V3Pd is a metal (Eg = 0 eV).

Pb2V2Se2O11 has a 2.39 eV bandgap.

V3Ir is a metal, with no bandgap.

The bandgap of K2V3O8 (0.5 eV) is narrower than that of ErV2BiO8 (2.63 eV).

The bandgap in ZnV2O6 amounts to approximately 2.09 eV.